| Material | Band gap (eV) |
|---|---|
| LuB₂Ru₃ | 0 |
| tungsten diboride | 0 |
| Ta₇Fe₃B₈ | 0 |
| MgAlB₄ | 0 |
| LaPtBN | 0 |
| barium indium oxide | 2.94 |